| Crystal | Eg (eV) |
|---|---|
| YInO3 | 3.8 |
| Y2O3 | 5.6 |